CaFeSeO (Pnma) is characterized by a forbidden gap of about 1.83 eV.

What is the forbidden gap of GaTe0.6Se0.4? It is 1.78 eV.

What is the forbidden gap of SnS0.1Se0.9? It is around 0.86 eV.

The forbidden gap of AgIn5Se8 is 1.1 eV.